The forbidden gap is 1.51 eV in CdIn2Se4 (α), against 1.0 eV in CdAs2.

It takes 2.16 eV to lift an electron across the forbidden gap of Cs2CdSn3Se8.

For Ca2CdAs2, Eg = 1.0 eV.

Zn0.1Cd0.9Te0.1S0.9 is characterized by a forbidden gap of 2.16 eV.

Cd2Re2O7 is a metallic conductor, and has no forbidden gap.

For SrCd2P2, the forbidden gap is approximately 1.29 eV.

With a forbidden gap of approximately 1.87 eV, Cd2P3Cl is a semiconductor.

CdLa2S4 is a semiconductor. Its forbidden gap is approximately 2.6 eV.

It takes around 1.23 eV to lift an electron across the forbidden gap of Eu(CdP)2.